| Material | $E_g$ (eV) |
|---|---|
| erbium sesquisulfide | 2.58 |
| K₂Cu₂ThS₄ | 2.17 |
| Ce₃I(SiS₄)₂ | 2.92 |
| lanthanum(III) sulfide (La₂S₃) | 2.8 |